Experiments find that Cs3Cr2I9 (R-3c) has a unit cell of a = 14.07 Å, c = 20.82 Å, 42.5 Å³ per atom.
Experiments find that H4C6S2N3 (P-4, 100 K) has a unit cell of a = 15.55 Å, c = 5.96 Å, 12.0 Å³ per atom.
Experiment gives SrErCuS3 (Cmcm, powder) a unit cell of a = 3.93 Å, b = 12.97 Å, c = 10.12 Å.
Experiments find that SmBiIr2O7 (Fd-3m) has a unit cell of a = 10.32 Å.
Experiments find that CsEuS2 (P63/mmc) has a unit cell of c = 15.99 Å.
Experiment gives C3H9B5O (P-1, 293 K) a unit cell of 9.3 Å³ per atom.
Experiment gives CoFeMnSn (F-43m, powder) a unit cell of a = 6 Å.
Experiments find that LaRuAsO (P4/nmm, powder, ZrCuSiAs type, tetragonal, 300 K) has a unit cell of a = 4.12 Å, c = 8.49 Å.
Experiments find that VO2 (Pnma) has a unit cell of a = 9.45 Å.
Experiment gives Sm2Rh3Ga (R-3m, polycrystal) a unit cell of a = 5.61 Å.
Experiments find that CaH2O2 (P-3m1, 298 K) has a unit cell of a = 3.59 Å, c = 4.91 Å, 11.0 Å³ per atom.
Experiment gives CdPtF6 (R-3) a unit cell of c = 14.6 Å.